{"formula": "V3O5 (P2/c, the largest among four V sites, at 1.5 K, by neutron diffraction, on a powder, for V)", "source": "experimental", "ordered moment [μB]": 1.28}
{"formula": "Eu2Ge2Se5 (P21/c, for Eu, 2.2 K)", "source": "experimental", "ordered moment [μB]": 7}
{"formula": "CsCeSe2 (R-3m, delafossite-type, rhombohedral, for Ce, 0.07 K)", "source": "experimental", "ordered moment [μB]": 0.65}
{"formula": "Ni (Fm-3m, for Ni)", "source": "experimental", "ordered moment [μB]": 0.62}